What is the band gap of Zn0.9Mn0.1Ga2Se4? It is 2.34 eV.

The band gap of Mn3P is 0 eV, as it is metallic.

$E_g$(Zn0.88Mn0.12Te) = 2.32 eV.

Mn4Si7 is a semiconductor. Its band gap is 0.6 eV.